Band gap
- Ba3In2O5Cu2S0.5Se1.5: 1.44 eV
- Cu2Te: 1.04 eV
- CuPS3: 2.2 eV
- Cu3ScS3: 1.86 eV
- CuTlTe2: 0.9 eV
- Cu2EuGeSe4: 1.74 eV
- YMg2Cu9: 0 eV
- BaCuSeF: 3.0 eV
- Cu2PHO5: 3.2 eV
- CuTe2Br: 1.2 eV